LuCu₂Si₂ is a metal, with no gap. C₁₆H₂₄Br₂Cl₂CuN₂ is known to have a gap of about 2.09 eV.